Values from experiment

Measurements on La16Au3Al10 (P-62m, hexagonal La16Al13 type, Au/Al mixing) yield a unit cell of a = 9.11 Å, c = 11.15 Å.
Measurements on Ni(HO)2 (P-3m1, powder) yield a unit cell of a = 3.13 Å, c = 4.61 Å.
Measurements on Na0.96K0.04CN (Pmmn, 10 K) yield a unit cell of a = 3.66 Å, b = 5.5 Å, c = 4.81 Å.
Measurements on CoPH5CNO3F2 (C2/c, 100 K) yield a unit cell of 9.9 Å³ per atom.
Measurements on FeV4S8 (C2/m, 293 K) yield a unit cell of b = 6.64 Å.
By experiment, one obtains for NdP5O14 (P21/c, 120 K) a unit cell of 12.8 Å³ per atom.
Measurements on C7H9O5S (P-1, 296 K) yield a unit cell of 10.6 Å³ per atom.
Measurements on Na3HS (Pnma, powder, orthorhombic anti-GdFeO3 type, 300 K) yield a unit cell of b = 8.9 Å, c = 6.29 Å.
Measurements on Te2I (Pnma) yield a unit cell of a = 15.29 Å, b = 4.12 Å, c = 13.69 Å, 36.0 Å³ per atom.
By experiment, one obtains for Cu (Fm-3m, fcc) a unit cell of a = 3.62 Å.
By experiment, one obtains for KBaVO4 (Pnma) a unit cell of a = 7.8 Å, b = 5.91 Å, c = 10.38 Å, 17.1 Å³ per atom.
By experiment, one obtains for BH2NCl2 (Pnma) a unit cell of a = 10.34 Å, b = 12.32 Å, c = 8.17 Å, 14.5 Å³ per atom.
Measurements on NaMo2P3O13 (P-1) yield a unit cell of 13.0 Å³ per atom.
By experiment, one obtains for RbN3 (I4/mcm) a unit cell of c = 7.52 Å.
Measurements on ZrP2H2O6 (P-3m1) yield a unit cell of a = 5.42 Å, c = 5.58 Å, 12.9 Å³ per atom.
Measurements on InH2C6S4I4N2 (Pnma, 120 K) yield a unit cell of a = 12.12 Å, b = 18.83 Å, c = 7.49 Å, 22.5 Å³ per atom.
Measurements on Re0.5Mo0.5C (Fm-3m, rocksalt) yield a unit cell of a = 4.1 Å.
Measurements on Ag3PO4 (P-43n) yield a unit cell of a = 6.03 Å, 13.7 Å³ per atom.
By experiment, one obtains for Fe0.93O (Fm-3m) a unit cell of a = 4.3 Å.
Measurements on ThPtSi (I41md, polycrystal) yield a unit cell of a = 4.15 Å, c = 14.58 Å.
By experiment, one obtains for Bi2Se3 (R-3m, tetradymite, hexagonal setting) a unit cell of a = 4.14 Å, c = 28.63 Å.
Measurements on YbBiAu (F-43m) yield a unit cell of a = 6.85 Å, 26.7 Å³ per atom.
By experiment, one obtains for H3C2NOF2 (P21/c) a unit cell of 10.1 Å³ per atom.
By experiment, one obtains for DyO (Fm-3m, film, 10 nm, in the basal plane) a unit cell of a = 4.88 Å.